(TaSe4)2I
Band gap: 0.26 eV

BaBrI
Band gap: 5.58 eV

Rb2Au2I6
Band gap: 1.11 eV

RhI3
Band gap: 1.2 eV